The band gap is 1.5 eV for CuSbS2, 0.22 eV for Hf3Co(CuS4)2, 1.48 eV for MnCu2GeSe4, 0.9 eV for KZrCuSe3, 2.2 eV for CsCuS6 and 1.5 eV for CuFeO2.